compound & method & unit cell \\
\hline
EuB2O4 (Pbcn) & experiment & a = 12.06 Å, b = 4.34 Å, c = 6.59 Å, 12.3 Å³ per atom \\
Na3Co2SbO6 (C2/m, powder) & experiment & b = 9.28 Å \\
C3H5O3N10 (P-1, 173 K) & experiment & 9.9 Å³ per atom \\
La3HfSb5 (P63/mcm, 295 K) & experiment & c = 6.35 Å \\
SrCo1.4Ni0.6As2 (I4/mmm) & experiment & a = 4 Å, c = 11.42 Å \\
Bi2S2O9 (P-1) & experiment & 13.5 Å³ per atom \\
K2TcI6 (P21/c) & experiment & 38.6 Å³ per atom \\
Ta0.9261W0.0739 (Im-3m) & experiment & a = 3.3 Å \\